The band gap in Bi1.5Sb0.5YO4Cl amounts to about 2.1 eV.

Take the band gap of Xe to be 9.3 eV.

What is the band gap of RbWTaO₆? It is 3.8 eV.

What is the band gap of W₃Re? It has none, as it is a metal.

Bi2Mo0.94W0.06O6 has a band gap of 2.56 eV.

RuW is a metallic conductor, and has no band gap.